Experimental results

compound & method & effective paramagnetic moment [μB] \\
\hline
DyTaO4 (P2/c, fitted from 50 to 300 K, by a Curie–Weiss fit, on a polycrystal) & experiment & 10.64 \\